Table 5. Gap of some solids
Material	E_g (eV)
ErMo6Se8	0
GaSe0.7Te0.3	1.79
Sr2InO3CuSe	1.88
La3Se4Cl	1.75